{"formula": "ReH7C2O5 (P-1, 193 K)", "source": "measured", "unit cell": "9.44 Å³ per atom"}